Cs2Sn0.5Ti0.5Br6
Band gap: 1.82 eV

Cs2SnCl4.86Br1.14
Band gap: 4.03 eV